Ru2Zr has a band gap of 0 eV. It is a metal.

ZrAs is a metallic conductor, and has no band gap.

ZrAl2 has no band gap: it is a metal.

For Pd2ZrAl, the band gap is zero.